| Crystal | Eg (eV) |
|---|---|
| Ta₃Ir | 0 |
| Ir₃Y | 0 |
| Ir₃La | 0 |
| Ir₃Si₅ | 1.2 |
| Na₂IrO₃ | 0.42 |
| IrSi₃ | 0 |
| LiGa₂Ir | 0 |
| IrLaSi₂ | 0 |
| Ir₂La | 0 |
| TiIrSb | 2.4 |